Co2MnSn (Fm-3m, powder, 5 K) by measurement -> saturation moment per atom 1.2 μB
CrNb3S6 (P6322, sqrt3 x sqrt3 Cr-intercalated 2H-NbS2, 4.2 K) by measurement -> saturation moment per atom 0.29 μB
PuPt (Cmcm) by measurement -> saturation moment per atom 0.11 μB
CrSiTe3 (R-3, 2 K) by measurement -> saturation moment per atom 0.56 μB
EuMgSi (Pnma, powder, 3 K) by measurement -> saturation moment per atom 2.3 μB
AlMnNi6 (Pm-3m) by measurement -> saturation moment per atom 0.47 μB
Y3Co8Sn4 (P63mc, polycrystal, 2 K) by measurement -> saturation moment per atom 0.17 μB
DyCo4Al (P6/mmm, 4 K) by measurement -> saturation moment per atom 0.82 μB
SmCd (Pm-3m, polycrystal, 77 K) by measurement -> saturation moment per atom 0.025 μB
FeCo2Ga (Fm-3m) by measurement -> saturation moment per atom 1.3 μB
CeCuSi (P63/mmc, powder, 4.2 K) by measurement -> saturation moment per atom 0.4 μB
Sr3Co2O6 (R-3c, powder) by measurement -> saturation moment per atom 0.41 μB
Mn1.8Fe1.2Sn (P63/mmc, 5 K) by measurement -> saturation moment per atom 1.1 μB
Co2HfSn (Fm-3m) by measurement -> saturation moment per atom 0.39 μB
Fe1.14V1.86O4 (I41/amd) by measurement -> saturation moment per atom 0.46 μB
Fe0.5Pt0.5 (Fm-3m, 4.2 K) by measurement -> saturation moment per atom 1.5 μB